| composition | unit cell, measured |
|---|---|
| Ce0.9La0.1O1.95 (Fm-3m) | a = 5.443 Å |
| C10H9BrO2 (P-1, 100 K) | 10.47 Å³ per atom |
| EuSnP (P4/nmm) | a = 4.278 Å, c = 8.762 Å, 26.73 Å³ per atom |
| Ba2EuPaO6 (Fm-3m, powder) | a = 8.783 Å |
| C3H3N2S (P21/c, 150 K) | 10.74 Å³ per atom |
| LuNdV2O8 (I41/amd) | a = 7.177 Å, c = 6.337 Å |
| Cu2Sc2Ge4O13 (P21/m, powder, monoclinic, 300 K) | a = 12.336 Å, b = 8.703 Å, c = 4.888 Å |
| Nb3Sb (Pm-3n, powder) | a = 5.26 Å |
| Mg2SiO4 (Imma) | a = 5.694 Å, b = 11.46 Å, c = 8.256 Å, 9.62 Å³ per atom |
| SiO2 (P42/mnm, rutile type) | a = 4.18 Å, c = 2.668 Å |
| Tm2Sn2O7 (Fd-3m) | a = 10.331 Å |
| Tb3FeGaS7 (P63, 173 K) | a = 9.641 Å, c = 6.102 Å |
| CdH8C4S4N6 (P-1, 293 K) | 13.10 Å³ per atom |
| NdSb (Fm-3m, rock salt) | a = 6.319 Å |
| CuBi0.97Pb0.03TeO (P4/nmm) | a = 4.042 Å, c = 9.558 Å |
| CaV2P2O10 (Fdd2, 293 K) | a = 11.795 Å, b = 15.784 Å, c = 7.19 Å, 11.15 Å³ per atom |